Consider Cs2Sn0.25Ti0.75Br6, which has a band gap of about 1.81 eV.

Cs3Sb1.7Bi0.3Cl9 is a semiconductor. Its band gap is around 2.85 eV.

Cs2SnBr4.25Cl1.75 is a wide-gap material with a band gap of approximately 3.33 eV.

CsZnErTe₃ is a semiconductor. Its band gap is approximately 2.12 eV.

CsBa₂Nb₃O₁₀ is a wide-gap material whose band gap is approximately 3.25 eV.

CsHgNCl₂O₃ is a wide-gap material. Its band gap is approximately 3.1 eV.

The band gap in Cs₅P₅Se₁₂ amounts to 2.17 eV.

Going from CsCuZrS₃ to CsHgYSe₃, the band gap rises from 1.42 eV to 2.54 eV.

The valence and conduction bands of CsAgTeS₃ are separated by 2.4 eV.